Ge10Lu5Rh4 is a metallic conductor, and has no bandgap. Consider LuFeO3, which has a bandgap of approximately 2.06 eV. Consider Li2Mg2Ge2S6, which has a bandgap of 3.18 eV. LiLa3SnS7 has a 2.4 eV bandgap. For Li2HfTeO6, $E_g$ = 3.98 eV. For Li0.016Ni0.984O, the bandgap is approximately 3.85 eV.